SrCd3F8 (Fm-3m) | lab-measured | melting point 1298 K
Co (Fm-3m) | lab-measured | melting point 1765 K
Zr5Sn3 (P63/mcm) | lab-measured | melting point 2258 K
Ba (Im-3m) | lab-measured | melting point 1000 K
CsPbCl3 (Pm-3m) | lab-measured | melting point 884 K
Dy2O3 (Im-3m) | lab-measured | melting point 2675 K
Se (P3221) | lab-measured | melting point 494 K
MnP (Pnma, roughly) | lab-measured | melting point 1410 K
Ta2TiO7 (C2/m) | lab-measured | melting point 1948 K
TaC (Fm-3m) | lab-measured | melting point 4223 K
FeSi (P213) | lab-measured | melting point 1683 K
K3AlF6 (Fm-3m) | lab-measured | melting point 1273 K
CaMg2 (P63/mmc) | lab-measured | melting point 993.2 K
Li2CO3 (C2/c) | lab-measured | melting point 993 K
Li3Tl (Fm-3m) | lab-measured | melting point 720 K
CaNb2O6 (Pbcn) | lab-measured | melting point 1833 K